Cd4SiS6
Band gap: 2.75 eV

LiLaSiS4
Band gap: 3.71 eV

La3Pd4Si4
Band gap: 0 eV

Li2BaSiSe4
Band gap: 2.47 eV

LaNiSi
Band gap: 0 eV

LaPt3Si
Band gap: 0 eV